Some typical values of the forbidden gap are 0 eV for Ge13Lu3Ru4, 0 eV for MgAl, 2.96 eV for MgGa2Se4 (I-4), 0 eV for magnesium diboride (MgB2), 0.24 eV for Mg3Sb1.1Bi0.9, 1.83 eV for magnesium silicon arsenide, 2.7 eV for strontium magnesium molybdate, 0.79 eV for Mg2Ge0.2Si0.8, 0 eV for MgZn2 and 8.8 eV for magnesium metasilicate (MgSiO3).